BiO₂
Forbidden gap: 2.0 eV

Cs3Sb1.48Bi0.52Cl9
Forbidden gap: 2.83 eV

AgBi(PS₃)₂
Forbidden gap: 1.7 eV

BiBr
Forbidden gap: 0.22 eV